Laboratory data

[experimental] AlNdPt (Pnma, by magnetic measurements, at low temperature): magnetic order = ferromagnetic
[experimental] KNiCl3 (P63cm, in a hexagonal phase that differs little from this one, by magnetisation and electron spin resonance): magnetic order = antiferromagnetic
[experimental] TmMnO3 (P63cm, of the Mn moments, with neighbouring spins about 120° apart, at low temperature, for Mn): magnetic order = antiferromagnetic
[experimental] UCuPO (P4/nmm, of the U moments, for U): magnetic order = antiferromagnetic
[experimental] BaMnSb2 (I4/mmm, in a G-type pattern, at 4 K, by neutron diffraction, on a single crystal): magnetic order = antiferromagnetic
[experimental] Bi2Ho6Mn (P-62m, of the Ho moments, by neutron diffraction, for Ho): magnetic order = ferrimagnetic
[experimental] LaSrMnO4 (I4/mmm, layered K2NiF4 structure, tetragonal): magnetic order = antiferromagnetic
[experimental] YMn2O5 (Pbam, orthorhombic Pbam, low-temperature incommensurate magnetic phase, 12 K): magnetic order = antiferromagnetic